Ba2Hf0.96Zr1.04S6
Band gap: 1.92 eV

PbGa2S4
Band gap: 2.38 eV

ErMo6S8
Band gap: 0 eV

Tl6SI4
Band gap: 2.04 eV

ZrS3
Band gap: 2.1 eV

HfS0.51Se1.49
Band gap: 1.35 eV

Rb2Sn2S8
Band gap: 2.16 eV

LaFS0.25Se0.75
Band gap: 2.28 eV

C24H26N2O2S2
Band gap: 2.74 eV

CaCe2S4
Band gap: 2.15 eV